By experiment, one obtains for TiCu2Te3 (C2/m) a unit cell of 23.0 Å³ per atom.
By experiment, one obtains for Nb0.75Mo0.25B2 (P6/mmm, AlB2-type hexagonal) a unit cell of a = 3.11 Å, c = 3.3 Å.